Band gap
- NaYbSe2: 1.9 eV
- NaBiMoWO8: 3.24 eV
- NaInS2: 2.3 eV
- Na2SnO3: 4.2 eV
- Na4SnS4: 3.25 eV
- NaAlSi: 0 eV
- NaCl: 8.7 eV
- NaOsO3: 0.1 eV
- Cu3NaSn2O6: 2.2 eV
- Na6Si3S8O: 3.57 eV